Going from Pb2.2Sn0.8O4 to Ti0.95Zr0.05O2, the band gap rises from 2.5 eV to 2.81 eV.